The conduction band of PbSbO2Br lies about 2.67 eV above its valence band.

For LaCuSb2, the bandgap is zero.